Measured properties

Cd0.89Be0.11Te (F-43m, zincblende): B0' at 0 GPa, Birch-Murnaghan fit by measurement -> value 4 1
MnB4 (P21/c, powder, monoclinic, Peierls-distorted): K', third-order Birch-Murnaghan fit up to 25 GPa by measurement -> value 4.4 1
Zn0.84Fe0.16Se (F-43m, zinc-blende (B3)): K0' at zero pressure, Murnaghan fit by measurement -> value 4.12 1
SiO2 (P41212): Pressure derivative dK/dP of the bulk modulus of alpha-cristobalite, from hydrostatic compression up to about 1.6 GPa (positive means it stiffens under pressure) by measurement -> value 9 1